Bandgap
- Ba3SnSb2Se8: 0.97 eV
- Pb9Sb22S42: 1.48 eV
- RbV3Sb5: 0 eV
- AgSb0.3Bi2.7S5: 0.6 eV
- Cs3Bi1.6Sb0.4Br9: 2.52 eV
- Nb5Sb4: 0 eV